For YbAs, the bandgap is zero. YbCuGe is a metal ($E_g$ = 0 eV). CdYb2S4 is a semiconductor whose bandgap is 2.5 eV. With a bandgap of 6.6 eV, Y3Ga5O12 is an insulator. YAl3(BO3)4 has a 7.5 eV bandgap. YCuOSe is a semiconductor with a bandgap of approximately 2.58 eV. How wide is the bandgap in YVO3? It's 1.7 eV. $E_g$(YFeO3) = 2.6 eV. Y2O2S has a bandgap of around 4.7 eV. For YCoC, the bandgap is zero.